Reported measurements

| compound | value [W/(m K)], experimental |
|---|---|
| Ga2O3 (C2/m, film, 80 nm): Thermal conductivity of the corundum (R-3c) polymorph α-Ga2O3, for a (-1010)-oriented film about 80 nm thick on sapphire (the value for the R-3c phase itself, limited by film thickness, not a difference from C2/m β-Ga2O3) | 8.8 |
| NaCl (Fm-3m, polycrystal, 295 K): thermal conductivity at 35 GPa and room temperature, just after the change from the rock-salt to the CsCl-type phase near 30 GPa, against 50 W/(m K) in the rock-salt phase at 28.4 GPa | 16 |
| AlN (P63mc, film, along c, 295 K): Cross-plane thermal conductivity at room temperature of an AlN/GaN superlattice with unequal layers, about 4 nm AlN and 2.2 nm GaN; the lowest of a series in which it falls monotonically as the GaN layers get thinner | 6.35 |
| BAs (F-43m, 295 K): Approximate thermal conductivity at 14 GPa at one spot of a defect-rich BAs crystal, down from a peak of 600 W/(m K) at 12 GPa (150 W/(m K) at ambient pressure); the authors attribute the non-monotonic trend mainly to defects | 400 |